For Ce3Sn, the bandgap is zero. For CePt2Sn2, the bandgap is zero. CeIr5 is a metallic conductor, and has no bandgap. Cs2NaLu0.995Ce0.005Br6 is known to have a bandgap of 6.46 eV. How wide is the bandgap in CdBr2? It's about 4.5 eV. CdTe is a semiconductor whose bandgap is 1.48 eV. The bandgap in Cd4HgTe5 amounts to 1.05 eV. The bandgap of CdAs2 is approximately 1.0 eV. How wide is the bandgap in SrCdGeS4? It's about 2.6 eV. ZnCd2Se3 exhibits a bandgap of 1.99 eV.